In the laboratory, NaCaAsO4 (Pnma, 173 K) shows a unit cell of a = 11.486 Å, b = 6.662 Å, c = 5.241 Å, 14.32 Å³ per atom.
According to lab measurements, Ca5MnPb3 (P63/mcm) has a unit cell of a = 9.358 Å, c = 7.009 Å.
In the laboratory, TiSb2 (I4/mcm, 293 K) shows a unit cell of a = 6.653 Å, c = 5.807 Å, 21.42 Å³ per atom.
According to lab measurements, Cs3GaF6 (Fddd, 299 K) has a unit cell of a = 13.176 Å, b = 18.752 Å, c = 39.488 Å.
According to lab measurements, CuCl2 (C2/m) has a unit cell of 21.92 Å³ per atom.
In the laboratory, Ru0.739Rh0.261 (P63/mmc) shows a unit cell of a = 2.705 Å, c = 4.291 Å.
According to lab measurements, BaMg2Si2O7 (C2/c) has a unit cell of a = 7.246 Å, b = 12.714 Å, c = 13.748 Å.
In the laboratory, DyBi2ClO4 (P4/mmm) shows a unit cell of a = 3.855 Å, c = 8.893 Å, 16.52 Å³ per atom.
According to lab measurements, SiO2 (P42/mnm, 300 K) has a unit cell of a = 4.181 Å, c = 2.667 Å, 7.77 Å³ per atom.
In the laboratory, Gd2SiO5 (P21/c) shows a unit cell of a = 9.12 Å, b = 7.06 Å, c = 6.73 Å.
In the laboratory, H8C3NCl (P212121, 150 K) shows a unit cell of a = 8.114 Å, b = 9.557 Å, c = 11.955 Å, 8.91 Å³ per atom.
In the laboratory, C8H13NO2 (P21, 193 K) shows a unit cell of 8.90 Å³ per atom.
In the laboratory, Ti2.07Al2.898Ni1.032 (P63/mmc) shows a unit cell of a = 5.015 Å, c = 8.225 Å.
According to lab measurements, Na2CaS2O8 (C2/c) has a unit cell of 12.88 Å³ per atom.
According to lab measurements, Sr2Nd(FeO3)3 (C2/c, 80 K) has a unit cell of a = 9.435 Å, c = 13.324 Å.
In the laboratory, RbTeAu (Pmma) shows a unit cell of a = 5.936 Å, b = 5.078 Å, c = 7.205 Å, 36.20 Å³ per atom.
In the laboratory, Cs2UGe2O9 (P21/c, 296 K) shows a unit cell of 18.89 Å³ per atom.
In the laboratory, Na2BiSbTe4 (Fm-3m) shows a unit cell of a = 6.331 Å.
In the laboratory, NbN (Fm-3m) shows a unit cell of a = 4.382 Å, 10.52 Å³ per atom.
According to lab measurements, Ca0.551Co0.02Gd0.286Mo0.571W0.429O4 (I41/a, tetragonal scheelite) has a unit cell of a = 5.237 Å, c = 11.416 Å.
In the laboratory, C4H6N10 (P21/c, 193 K) shows a unit cell of a = 3.56 Å, b = 12.128 Å.
In the laboratory, Cs5AsP4S12 (P42/m, 293 K) shows a unit cell of a = 13.588 Å, c = 7.3 Å, 30.63 Å³ per atom.
In the laboratory, Sc (P63/mmc) shows a unit cell of a = 3.309 Å, c = 5.273 Å.
According to lab measurements, V5Ge3 (P63/mcm) has a unit cell of a = 7.277 Å, c = 4.963 Å, 14.23 Å³ per atom.